LaC₂ has an energy gap of 0 eV. It is a metal. What is the energy gap of C₈H₆Cl₂N₂? It is 3.8 eV. CH₆BF₄N₃ is an insulator. Its energy gap is about 6.42 eV. MoC0.5 is a metal ($E_g$ = 0 eV). V₂AlC has no energy gap: it is a metal. For Y₂I₂C₂, the energy gap is zero. CuNi(CN)₄ ($E_g$ = 2.7 eV) is a semiconductor. Another example is C₁₀H₄N₄S₄, with an energy gap of around 2.61 eV. Ta₂C is a metallic conductor, and has no energy gap. For C₈Cs, the energy gap is zero.